What is the band gap of Ag3CuS2? It is about 1.05 eV. The band gap of BiCu is 0 eV, as it is metallic. The accepted value for the band gap of CuBaSiTe3 is 1.65 eV. KCu4Se3 is metallic, so its band gap is 0 eV. CsCuTeS3 is a semiconductor. Its band gap is 2.15 eV. The band gap of Cu3TiO4 is around 2.15 eV.